Table 3. Forbidden gap of some solids
Material	E_g (eV)
ScV0.2P0.8O4	4.18
holmium orthovanadate (HoVO4)	3.79
gallium iodate	3.94
CH4N2O	6.18
Gd4Ti(SeO)4	0.38
Rb2Cd(SeO3)2	4.75